With a gap of 3.58 eV, Ba0.75Sr1.25ZnWO6 is a wide-gap material.

KSr₄B₃O₉ is known to have a gap of about 3.91 eV.

The gap in SrSn0.8Al0.2O3 amounts to 4.0 eV.

$E_g$(Sr₂GaO₃CuSe) = 1.86 eV.